Band gap
- PtSb: 0 eV
- PuP: 0 eV
- Pu₂C₃: 0 eV
- PuB₂C: 0 eV
- Pu₃S₄: 0.5 eV
- PuPt₂: 0 eV